The band gap of Cs₂NaYI₆ is around 3.65 eV. The valence and conduction bands of NaInS1.5Se0.5 are separated by around 2.89 eV.